Tb4Ti(SeO)4 is a narrow-gap material whose bandgap is around 0.33 eV. Another example is PbTb2Te4, with a bandgap of about 0.49 eV.